Pd2HfIn is metallic, so its band gap is 0 eV.

HfMo2 has a band gap of 0 eV. It is a metal.

Going from Hf3Co(CuS4)2 to NaHfCuS3, the band gap rises from 0.22 eV to 1.5 eV.

$E_g$(Hf3N4) = 1.8 eV.

Another example is HfS1.81Te0.19, with a band gap of 0.88 eV.

HfV2 is a metal ($E_g$ = 0 eV).

The accepted value for the band gap of HfSe3 is 1.02 eV.

The valence and conduction bands of Hf3SeS5 are separated by around 1.73 eV.

With a band gap of 1.2 eV, CsHfCuSe3 is a semiconductor.